LaFS0.81Se0.19 is known to have a forbidden gap of around 2.53 eV. What is the forbidden gap of La(CoB)₂? It has none, as it is a metal. For La₂Mn₂Se₂O₃, E_g = 1.38 eV. LaIn₄Au₂ has no forbidden gap: it is a metal. It takes 2.12 eV to lift an electron across the forbidden gap of CsZnLaTe₃. LaRhP is a metal (E_g = 0 eV).